| Material | Band gap (eV) |
|---|---|
| CsCdTbSe₃ | 2.67 |
| TbMn₂O₅ | 1.4 |